| compound | value [muB per cation], experimental |
|---|---|
| CrO2 (P42/mnm, powder, 5 K): Field-induced magnetization per cation at 5 K in 50 kOe, not saturated, with V replacing 50% of the Cr (antiferromagnetic; undoped CrO2 saturates at 1.89 muB) | 0.09 |